CuCd2InSe4
Band gap: 1.05 eV

YbInCu4
Band gap: 0 eV

NaInSnS4
Band gap: 2.4 eV

CsInSn2Se6
Band gap: 1.78 eV

CePd2In
Band gap: 0 eV

TlInGe2Se6
Band gap: 2.38 eV

YIn3
Band gap: 0 eV

indium(I) bromide
Band gap: 2.13 eV

lithium indium ditelluride
Band gap: 1.5 eV

Hg7InS6Cl5
Band gap: 2.54 eV